KAgCdS2 is a semiconductor with a band gap of 1.92 eV.

For K2Sn2S5, the band gap is around 2.36 eV.